| composition | value [1e-8 1], experimental |
|---|---|
| Si (Fd-3m): Segregation coefficient of trace Mo during growth of silicon crystals: Mo concentration in the solid divided by that in the melt (far below 1 means the crystal rejects Mo) | 4.5 |